What is the band gap of PrNi2B2C? It has none, as it is a metal. Ni3ZnN is metallic, so its band gap is 0 eV. The band gap in Ni3TeO6 amounts to 2.6 eV. NiS's band gap is approximately 0.15 eV.